| Crystal | Band-gap energy (eV) |
|---|---|
| Mn₂Al₃ | 0 |
| Ba₂Mn₂Sb₂O | 0.59 |
| Ni₃Mn | 0 |
| MnP₄ (C2/c) | 0.28 |